composition, source, unit cell
"BaMoO4 (I41/a, powder)", lab-measured, "a = 5.585 Å, c = 12.829 Å"
"KUF6 (C2/m, powder, 295 K)", lab-measured, c = 5.612 Å
"AlP3N3Cl9 (Pmn21, 100 K)", lab-measured, "a = 11.992 Å, b = 11.713 Å, c = 10.773 Å, 23.64 Å³ per atom"
CuTe2Br (P21/c), lab-measured, 28.44 Å³ per atom
K4UC3O11 (C2/c), lab-measured, 15.11 Å³ per atom
Sb2Os (Pnnm), lab-measured, "a = 5.941 Å, b = 6.687 Å, c = 3.211 Å, 21.26 Å³ per atom"
NaCoC4O4 (Pbcm), lab-measured, "a = 5.528 Å, b = 13.741 Å, c = 9.209 Å, 17.49 Å³ per atom"
"Pr2Mn3Cu9As7 (P-6, 173 K)", lab-measured, "a = 9.92 Å, c = 3.975 Å, 16.13 Å³ per atom"
Nb0.30Ti0.69Cr2.01 (Fd-3m), lab-measured, a = 6.946 Å
"PbBi2Te2S2 (R-3m, 21-layer polytype)", lab-measured, "a = 4.23 Å, c = 39.83 Å"
"Sr2Zn2As3 (C2/m, 173 K)", lab-measured, 23.86 Å³ per atom
CuNiIn (P63/mmc), lab-measured, "a = 4.224 Å, c = 5.208 Å"
NdNiSn (Pnma), lab-measured, "a = 7.325 Å, b = 4.515 Å, c = 7.725 Å, 21.29 Å³ per atom"
"C14H9I (Pnma, 293 K)", lab-measured, "a = 23.161 Å, b = 9.844 Å, c = 4.833 Å, 11.48 Å³ per atom"
RbVPO6 (Pbca), lab-measured, "a = 6.818 Å, b = 9.291 Å, c = 17.631 Å, 15.51 Å³ per atom"
"C9H11IO3 (P-1, 295 K)", lab-measured, 10.49 Å³ per atom
Ce3InN0.91O0.05 (Pm-3m), lab-measured, a = 5.049 Å
"C20H14MnO10 (P-1, 293 K)", lab-measured, 9.92 Å³ per atom
"Ce2Re3Si5 (P4/mnc, powder, tetragonal U2Mn3Si5-type, 300 K)", lab-measured, "a = 10.975 Å, c = 5.627 Å"
"Cs6Ho21Te34Cl (C2/m, 293 K)", lab-measured, 36.34 Å³ per atom
La(BO2)3 (C2/c), lab-measured, b = 8.165 Å
"C16H10HgN4S4 (C2, 105 K)", lab-measured, "a = 23.066 Å, b = 5.003 Å, c = 8.022 Å"
K4Na2H18PdI2O20 (P-1), lab-measured, 10.75 Å³ per atom
B2Mo (P6/mmm), lab-measured, "a = 3.05 Å, c = 3.113 Å, 8.36 Å³ per atom"